Ta₂O₅ exhibits a band gap of approximately 4.0 eV. The band gap of PbTa₂V₂O₁₁ is around 2.24 eV. CoTa₂O₆ has a 3.22 eV band gap. The conduction band of MgTa₂O₆ lies about 4.28 eV above its valence band.